Reported measurements

By experiment, one obtains for SrNbO3 (Pm-3m, cubic perovskite) a unit cell of a = 4.02 Å.

By experiment, one obtains for Ca2Mn3O8 (C2/m, powder, 4 K) a unit cell of a = 11.01 Å, b = 5.84 Å, c = 4.94 Å.

Measurements on Sr2CuWO6 (I4/m, powder, 300 K) yield a unit cell of a = 5.43 Å, c = 8.42 Å.

By experiment, one obtains for La2CuO4 (Cmce, powder, 295 K) a unit cell of b = 13.14 Å.